PrAu2Si2 has no gap: it is a metal.

Lu0.5Pr0.5VO4 is known to have a gap of around 3.21 eV.

PrNi5 is a metal (E_g = 0 eV).

Praseodymium sesquioxide is known to have a gap of approximately 3.8 eV.

PrZnAsO has a 1.9 eV gap.

Pr0.5Sr0.5MnO3 (E_g = 0.3 eV) is a narrow-gap material.

CsZnPrTe3 is characterized by a gap of about 2.12 eV.

Take the gap of Pr3IrO7 to be 0.5 eV.

PrAg2In is metallic, so its gap is 0 eV.

PrSF possesses a gap of 2.6 eV.